Take the band gap of RbBiGeS4 to be around 2.23 eV. Cs3Bi1.6Sb0.4Br9 is known to have a band gap of 2.52 eV. The band gap of BiAgOS is 1.5 eV. Take the band gap of TlBiS2 to be around 0.4 eV.